Laboratory data

When Mg0.2Ni0.2Co0.2Cu0.2Zn0.2O (Fm-3m, ceramic, rock salt) is measured, the unit cell is a = 4.23 Å. Researchers measured Cu2SiHgS4 (Pmn21) and found that its unit cell is a = 7.59 Å, b = 6.48 Å, c = 6.27 Å.